NaIn0.9Fe0.1O2
Band-gap energy: 2.8 eV

YFe4P12
Band-gap energy: 0 eV

Al2(FeSi)3
Band-gap energy: 0.18 eV

CaFeSeO (Pnma)
Band-gap energy: 1.83 eV

Fe2B2O5
Band-gap energy: 3.6 eV

Sr3Fe2Cl2O5
Band-gap energy: 2.2 eV

FeSi
Band-gap energy: 0.06 eV

K0.8Fe1.6Se2
Band-gap energy: 0.5 eV

FeNb4Se8
Band-gap energy: 0 eV

LaFe0.5Mo0.5O3
Band-gap energy: 2.03 eV